E_g(Zn0.88Mn0.12Te) = 2.32 eV. How wide is the band gap in Cd0.56Mg0.44Se? It's approximately 2.7 eV. Mg₃(VO₄)₂ is known to have a band gap of 3.85 eV. MgTe's band gap is 3.5 eV.